Experimental results

Cd0.996Mn0.004GeAs2 (I-42d) by measurement -> unit cell a = 5.942 Å, c = 11.221 Å